Values from experiment

According to lab measurements, Ba3NbFe3Si2O14 (P321, powder, for Fe, 1.5 K) has an ordered moment of 4.04 μB.

According to lab measurements, Fe0.65Cu0.35 (Fm-3m, for Fe, 5 K) has an ordered moment of 2 μB.